Cr (Im-3m): Néel temperature (spin-density-wave antiferromagnetic order) of bulk Cr with 1.3 at.% Co; pure Cr orders at 311 K by measurement -> value 281 K